Bandgap
- KCeSiS4: 2.68 eV
- CdSiP2: 2.2 eV